Si6O3H6 possesses a band gap of 2.6 eV.

C18H14N2O2S2 is a semiconductor with a band gap of about 2.46 eV.

Take the band gap of Ba1.812H2.618Br to be 3.1 eV.

With a band gap of 1.75 eV, NiOOH is a semiconductor.